Table 4. Bandgap of some solids
Material	Eg (eV)
FeSi4P4	1.18
iron arsenic sulfide	0.78
Tm(FeGe)2	0
FeNiSb6	0.16
LuFe2O4	0.5
Y2Fe14B	0